Gadolinium orthoniobate possesses a gap of 4.93 eV.

Pb4(BO3)2SO4 is a wide-gap material. Its gap is 3.65 eV.

$E_g$(Ni(HO)2) = 3.5 eV.

With a gap of approximately 0.4 eV, BiCuTeO is a narrow-gap material.

How wide is the gap in lithium magnesium germanate (Li2MgGeO4)? It's 5.47 eV.

Consider Gd2TiZnO6, which has a gap of 3.8 eV.